LaBiSSeO is known to have a band gap of about 0.5 eV.

Copper diselenide (CuSe₂) is metallic, so its band gap is 0 eV.

Consider Cs₂SnP₂Se₆, which has a band gap of 2.06 eV.

AgFeSe₂ is characterized by a band gap of about 0.23 eV.

The conduction band of Cd₄GeSe₆ lies 1.77 eV above its valence band.

The conduction band of copper germanium selenide lies 0.78 eV above its valence band.

Consider Cu2GeS1.8Se1.2, which has a band gap of 1.43 eV.

CuGa0.25In0.75Se2's band gap is about 1.13 eV.

The valence and conduction bands of Na₂MnGe₂Se₆ are separated by approximately 1.93 eV.

What is the band gap of RbAgSe₄? It is around 1.58 eV.